The valence and conduction bands of calcium telluride are separated by 4.1 eV.

Tin telluride is a narrow-gap material with a band gap of 0.18 eV.

For Pd1.5Te2, the band gap is zero.

Ge₃₀P₁₆Te₈ is a semiconductor whose band gap is around 0.62 eV.

The accepted value for the band gap of Cd0.2995Hg0.7005Te is 0.23 eV.

TeI (α) ($E_g$ = 1.32 eV) is a semiconductor.

Cd0.277Hg0.723Te is known to have a band gap of around 0.2 eV.

What is the band gap of titanium ditelluride? It has none, as it is a metal.

The valence and conduction bands of Bi2Te1.584S1.416 are separated by around 0.2 eV.

Ag₂SnTe₃ is a narrow-gap material whose band gap is around 0.08 eV.